BaLa₄Ti₄O₁₅ has an energy gap of 3.85 eV. The energy gap of trititanium aluminide (Ti₃Al) is 0 eV, as it is metallic. Consider titanium(IV) nitride (Ti₃N₄), which has an energy gap of 0.93 eV. Ti₄AlN₃ is a metallic conductor, and has no energy gap. PtTi₃ is a metallic conductor, and has no energy gap. TiSiRu₂ has an energy gap of 0.24 eV. For titanium trialuminide, the energy gap is zero. Another example is Rb1.56Ni0.78Ti7.22O16, with an energy gap of around 2.45 eV. Cobalt metatitanate (CoTiO₃) (E_g = 2.25 eV) is a semiconductor. The accepted value for the energy gap of barium titanium trisulfide is 0.3 eV.